Q: What unit cell has been measured for NdClO (P4/nmm, powder, 295 K)?
A: a = 4.024 Å, c = 6.774 Å.

Task: give the experimental result for VCu3Se4 (P-43m).
Answer: unit cell a = 5.564 Å

Task: give the experimental result for Ho2CuB8O16 (Pbam).
Answer: unit cell a = 6.166 Å, b = 8.407 Å, c = 10.22 Å, 9.81 Å³ per atom

Task: give the experimental result for Rb2Hg2PdCl8 (C2/m).
Answer: unit cell a = 11.462 Å

Q: What unit cell has been measured for Al0.955Zn0.045 (Fm-3m)?
A: a = 4.046 Å.

Task: give the experimental result for CoFe2O4 (Fd-3m, nanostructure).
Answer: unit cell a = 8.384 Å

Q: What unit cell has been measured for V2AgP2O10 (P21/c)?
A: 12.06 Å³ per atom.

Task: give the experimental result for Ce2Te5 (Cmcm, layered orthorhombic, 300 K).
Answer: unit cell a = 4.42 Å, b = 44.17 Å